[lab-measured] Co1.95MnSi1.05 (Fm-3m): unit cell = a = 5.65 Å